| Compound | Band gap (eV) |
|---|---|
| tantalum(IV) selenide (TaSe2) | 0 |
| cadmium phosphorus triselenide (Cd2P2Se6) | 2.28 |
| CuAlGeSe4 | 2.25 |
| Pb0.6Ge0.4Se | 0.4 |